IrSi3As3 possesses a band gap of 1.2 eV. EuAuAs is a metallic conductor, and has no band gap. K3Ta2AsS11 is a semiconductor with a band gap of 2.21 eV. Take the band gap of Zn3As2 to be around 0.93 eV. ScAs is a metal, with no band gap. LiEuAsS3 exhibits a band gap of approximately 2.0 eV.